Tl2Ge2S5 exhibits a bandgap of 2.6 eV.

TlSbP2S6's bandgap is 2.34 eV.

Consider Tl4GeS4, which has a bandgap of about 2.1 eV.

Tl4PbI6 has a 2.35 eV bandgap.

TlSbS2 is a semiconductor with a bandgap of around 1.56 eV.

The accepted value for the bandgap of TlInS2 is around 2.2 eV.

The accepted value for the bandgap of La5Ti2CuS5O7 is 1.9 eV.

Ti3GeC2 is a metal (E_g = 0 eV).

What is the bandgap of TiRh3? It has none, as it is a metal.

Ti0.995Cu0.005O2's bandgap is approximately 3.17 eV.